For GeS0.79Se0.21, the band gap is 1.49 eV. Ba2Cr4GeSe10 possesses a band gap of 0.64 eV. What is the band gap of YFe2Ge2? It has none, as it is a metal. For Zn2GeO4, E_g = 4.68 eV. The valence and conduction bands of Cs2SnGeBr6 are separated by 1.9 eV. CeCoGe3 is a metal (E_g = 0 eV). GePtYb is a metallic conductor, and has no band gap. For CdGeAs2, the band gap is around 0.53 eV. The conduction band of Ag2BaGeS4 lies around 2.12 eV above its valence band. It takes about 2.0 eV to lift an electron across the band gap of Eu3Ag2Ge2Se8.